The conduction band of Li2PdO3 lies approximately 2.29 eV above its valence band.

Lithium indate (LiInO2) has a wider forbidden gap (4.0 eV) than chromium sesquioxide (3.4 eV).

The accepted value for the forbidden gap of nickel aluminate is approximately 3.34 eV.

Take the forbidden gap of NdCuTeO to be around 2.26 eV.

$E_g$(barium calcium tungsten oxide) = 3.6 eV.

Li4WO5's forbidden gap is 4.0 eV.

Lithium peroxide is characterized by a forbidden gap of approximately 3.0 eV.

BiPO4 (P21/c) and lanthanum aluminium oxide have forbidden gaps of 3.85 and 5.6 eV, respectively.